The bandgap in mercury selenogallate (HgGa2Se4) amounts to around 1.95 eV. CuGa3S5 has a 2.4 eV bandgap. Going from Ga0.75In0.25Sb to CsGaSnS4, the bandgap rises from 0.5 eV to 3.02 eV. For CuGaS1.5Se0.5, the bandgap is approximately 2.29 eV. The accepted value for the bandgap of Ga0.85In0.15Se is 1.89 eV.